Band gap
- KB₃P₂S₁₀: 3.49 eV
- La₂O₂SO₄: 5.3 eV
- Y6Ge2.5S14: 1.71 eV
- Ga₂S₃: 2.84 eV